Experimental results

When CoF3 (R-3c, powder, 295 K) is measured, the unit cell is a = 5.035 Å, c = 13.223 Å. Researchers measured H4C3N (P21/c, 294 K) and found that its unit cell is 9.55 Å³ per atom. Researchers measured Cs2LiNdB2O6 (Pbcm, 296 K) and found that its unit cell is a = 7.211 Å, b = 9.962 Å, c = 10.335 Å, 15.47 Å³ per atom. Researchers measured GeH6CI3N3 (P21/c, 293 K) and found that its unit cell is 18.71 Å³ per atom. Researchers measured KDy(MoO4)2 (Pbcn, orthorhombic layered, Pbcn setting, 100 K) and found that its unit cell is a = 5.078 Å, b = 18.121 Å, c = 7.943 Å. When C4H10 (P21/c, powder, 65 K) is measured, the unit cell is a = 5.708 Å, b = 5.174 Å, c = 7.87 Å. When Fe1.5Mn1.5Sn0.75Sb0.25 (P63/mmc) is measured, the unit cell is a = 5.534 Å, c = 4.427 Å. When FeSe2 (Pa-3, powder) is measured, the unit cell is a = 5.776 Å. Researchers measured CaCo2P2 (I4/mmm, powder, 270 K) and found that its unit cell is a = 3.857 Å. When CeGa (Cmcm) is measured, the unit cell is a = 4.473 Å, b = 11.339 Å, c = 4.201 Å. Researchers measured BaLiP (P63/mmc) and found that its unit cell is a = 4.5 Å, c = 8.605 Å. When Ba2YNbO6 (Fm-3m, powder, 295 K) is measured, the unit cell is a = 8.434 Å.